For Lu3Ga5O12, the band gap is around 5.53 eV.

For Pb2Nb2Se4O15, Eg = 3.15 eV.